- Fe (Im-3m, film): First-order cubic magnetocrystalline anisotropy constant K1 of bcc Fe with 10 wt% (3.3 at.%) Ta, lowered from 4.8e5 erg/cm3 in a pure Fe film of the same study (positive K1 means <100> easy axes): value (lab-measured) 3.5 1e5 erg/cm3